What is the forbidden gap of Ba3SiSe5? It is around 2.58 eV.

ZrRuSi is a metal, with no forbidden gap.

The accepted value for the forbidden gap of cadmium metasilicate is 5.1 eV.

The conduction band of bismuth silicon oxide lies around 3.25 eV above its valence band.

How wide is the forbidden gap in Li2CdSiS4? It's 3.76 eV.

Cu2ZnSn0.8Si0.2Se4 is a semiconductor with a forbidden gap of 1.3 eV.